Rb2Sn2S8 exhibits a gap of approximately 2.16 eV. RbLaTa2O7 and RbGeCl3 have gaps of 3.88 and 3.9 eV, respectively. Take the gap of RbTb2CuSe4 to be around 1.62 eV. For RbZn2BBr2O3, the gap is 5.79 eV. For Bi2Rb, the gap is zero.